What is the gap of CsInTe2? It is about 2.16 eV. GaSe0.7Te0.3 (Eg = 1.79 eV) is a semiconductor. AuTeI's gap is approximately 0.9 eV. How wide is the gap in Bi1.5Sb0.5Te1.7Se1.3? It's 0.24 eV.